It takes around 5.9 eV to lift an electron across the band gap of BaTeH₂(OF₂)₂.

Zn₂BHO₄ ($E_g$ = 5.33 eV) is an insulator.